Consider yttrium(III) phosphate (YPO4), which has a bandgap of about 8.1 eV.

What is the bandgap of Cs4GeP4Se12? It is about 2.0 eV.

EuNi2P4 is a metallic conductor, and has no bandgap.

Dinickel phosphide is metallic, so its bandgap is 0 eV.

The accepted value for the bandgap of MnP4 (C2/c) is approximately 0.28 eV.

For cadmium tin phosphide, the bandgap is about 1.17 eV.